When MnNiGe (Pnma, for Mn) is measured, the ordered moment is 2.75 μB.